When In1.873Cu0.127O3 (R-3c, nanostructure) is measured, the unit cell is a = 5.485 Å, c = 14.501 Å.

Researchers measured C3H7O3N2 (P21/c, 100 K) and found that its unit cell is 9.17 Å³ per atom.

Researchers measured Nb3Pt (Pm-3n) and found that its unit cell is a = 5.159 Å, 17.16 Å³ per atom.

Researchers measured GaPd (P213, powder) and found that its unit cell is a = 4.89 Å.

When LiNi0.4Al0.1Co0.5O2 (R-3m) is measured, the unit cell is a = 2.837 Å, c = 14.138 Å.

When C16H12MnN2O4 (P-1, 293 K) is measured, the unit cell is 9.89 Å³ per atom.

Researchers measured BaCe2MnS5 (I4/mcm) and found that its unit cell is a = 7.926 Å, c = 13.83 Å, 24.13 Å³ per atom.

When Sr3V2O8 (R-3m, powder, trigonal R-3m, 300 K) is measured, the unit cell is a = 5.622 Å, c = 20.115 Å.

Researchers measured YAlO3 (P63/mmc) and found that its unit cell is a = 3.68 Å, c = 10.52 Å, 12.34 Å³ per atom.

Researchers measured Na4Al3Si3ClO12 (P-43n) and found that its unit cell is a = 8.885 Å, 15.25 Å³ per atom.

When YbTaO4 (C2/c) is measured, the unit cell is 11.89 Å³ per atom.

Researchers measured YIn (Pm-3m) and found that its unit cell is a = 3.81 Å, 27.65 Å³ per atom.